Reported measurements

- SnTe (Fm-3m, film, 295 K): unit cell (experimental) a = 6.32 Å
- C18H12 (C2/c, powder): unit cell (experimental) b = 6.21 Å